Table 2. Band gap of some solids
Material	Eg (eV)
Ga0.877In0.123As0.112Sb0.888	0.58
Rb2InP2S7	3.23